Measured properties

According to lab measurements, YOs2 (P63/mmc, from the heat capacity's jump, on a polycrystal) has a superconducting temperature of 4.55 K.